La2O2SO4 is an insulator. Its forbidden gap is 5.3 eV. Consider NaLa(WO4)2, which has a forbidden gap of about 4.07 eV. With a forbidden gap of 3.33 eV, BaLa2Ti3O10 is a wide-gap material. La3Rh4Pb13 is a metallic conductor, and has no forbidden gap.